Li2SnS3
Bandgap: 2.38 eV

CoS2
Bandgap: 0 eV